It takes around 8.0 eV to lift an electron across the band gap of lithium phosphate.

With a band gap of 3.87 eV, trilithium vanadate is a wide-gap material.

LiSn is metallic, so its band gap is 0 eV.

Lithium magnesium nitride (LiMgN) (E_g = 3.3 eV) is a wide-gap material.

Lithium iodate has a 4.37 eV band gap.

The band gap in lithium manganese(III,IV) oxide (LiMn₂O₄) amounts to 1.2 eV.